Take the band gap of LaFe0.5Mo0.5O3 to be approximately 2.03 eV.

For CFe2Si2Y2, the band gap is zero.

For Fe, the band gap is zero.

Fe3Si5Y2 is metallic, so its band gap is 0 eV.

ZnFe4CoO8's band gap is about 1.31 eV.

The accepted value for the band gap of FeSi2 is about 0.85 eV.

FeTe2 and Cs2NaFeCl6 have band gaps of 0.92 and 2.07 eV, respectively.

FeSb2Te is a narrow-gap material with a band gap of 0.27 eV.

Ca3Fe2Cl2O5's band gap is 2.08 eV.